Strontium orthotitanate (Sr2TiO4) is a wide-gap material with an energy gap of around 3.52 eV.

The energy gap of C18H10Cl2O2S2 is 2.08 eV.

Na2La2Ti3O10 has a wider energy gap (3.5 eV) than SrNb2V2O11 (2.01 eV).